Some typical values of the forbidden gap are 0 eV for Sr₃Ir₄Sn₁₃ and 1.49 eV for iridium triiodide.